For CeGa₂, the band gap is zero. Ce₂Zn₁₇ has no band gap: it is a metal. CeORuP has a band gap of 0 eV. It is a metal. Ce₂RhIn₈ is a metallic conductor, and has no band gap.